composition, source, unit cell
MnB (Pnma), measured, "a = 5.56 Å, b = 2.98 Å, c = 4.14 Å, 8.6 Å³ per atom"
"CsPPbS4 (Pnma, 293 K)", measured, "a = 18.19 Å, b = 6.81 Å, c = 6.35 Å, 28.1 Å³ per atom"
"Li2Ce5Sn7 (P212121, 293 K)", measured, "a = 6.28 Å, b = 13.84 Å, c = 17.47 Å, 27.1 Å³ per atom"
HfRu (Pm-3m), measured, "a = 3.23 Å, 16.9 Å³ per atom"
"Al3P3H10C4NO13F (P-1, 293 K)", measured, 10.9 Å³ per atom
YSi1.67 (P6/mmm), measured, "a = 3.84 Å, c = 4.14 Å"
Co0.37Pt0.63 (Fm-3m), measured, a = 3.8 Å
RbAu5 (P6/mmm), measured, "a = 5.76 Å, c = 4.45 Å, 21.3 Å³ per atom"